CsInSn2S6 exhibits a forbidden gap of 2.47 eV.

It takes 2.12 eV to lift an electron across the forbidden gap of Nd4InSbS9.

InMo3Se3 is a metallic conductor, and has no forbidden gap.

Indium (In) is a metal, with no forbidden gap.